| Compound | Bandgap (eV) |
|---|---|
| MnNb₃S₆ | 0 |
| PdPS | 1.4 |
| Ba₂ThCu₂S₅ | 1.86 |
| Li₂PbSiS₄ | 2.51 |